Measured properties

[experimental] CaO (Fm-3m, 1100 K): Solubility limit of Sr in CaO at 1100 K: the fraction x in Ca1-xSrxO at the Ca-rich edge of the miscibility gap, whose Sr-rich edge is at x = 0.71: value = 0.24 mole fraction of SrO